Measured properties

According to lab measurements, Sn (I41/amd, 298 K) has a Grüneisen parameter of 2.25.
According to lab measurements, KBr (Fm-3m, 298 K) has a Grüneisen parameter of 1.45.
According to lab measurements, MgO (Fm-3m, polycrystal, 99.95% dense, 307.75 K) has a Grüneisen parameter of 1.6.
In the laboratory, FeCuS2 (I-42d, powder, 300 K) shows a Grüneisen parameter of 0.7.
According to lab measurements, SiO2 (P42/mnm, polycrystal, 298 K) has a Grüneisen parameter of 1.68.
According to lab measurements, Au (Fm-3m, 298 K) has a Grüneisen parameter of 2.9.
In the laboratory, Bi2Te3 (R-3m, polycrystal, 295 K) shows a Grüneisen parameter of 1.5.
In the laboratory, Si (Fd-3m, 295 K) shows a Grüneisen parameter of 0.466.